Reported measurements

compound & method & value [kJ/mol] \\
\hline
TiO2 (I41/amd, powder): Enthalpy of bulk brookite (Pbca) minus that of bulk rutile, per mole of TiO2, uncertainty 0.38 kJ/mol; positive means brookite lies above rutile. Anatase lies 2.61 kJ/mol above rutile, so brookite lies below anatase & experiment & 0.71 \\